Reported measurements

Experiments find that Mo5SiB2 (I4/mcm, 295 K) has a Vickers hardness of 18 GPa. Experiments find that LiAlB14 (Imma) has a Vickers hardness of 26.5 GPa. Experiment gives Bi2Pt (Pa-3, load 0.245 N) a Vickers hardness of 4.29 GPa. Experiment gives Ag2Se (P212121, load 0.98 N) a Vickers hardness of 0.333 GPa. Experiments find that Mn5SiB2 (I4/mcm, polycrystal) has a Vickers hardness of 12.1 GPa. Experiment gives Hf (P63/mmc) a Vickers hardness of 1.73 GPa. Experiments find that Mo3Si (Pm-3n) has a Vickers hardness of 12.85 GPa. Experiment gives NaClO3 (P213) a Vickers hardness of 1.21 GPa.